Cs2Sn0.25Ti0.75Br6 exhibits a band gap of approximately 1.81 eV. Titanium aluminum carbide 312 (Ti3AlC2) is a metal (Eg = 0 eV). How wide is the band gap in titanium oxydifluoride (TiOF2)? It's 2.97 eV. TiCo is a metal, with no band gap. The valence and conduction bands of iron orthotitanate (Fe2TiO4) are separated by around 2.12 eV. Ti70Nb30 has no band gap: it is a metal.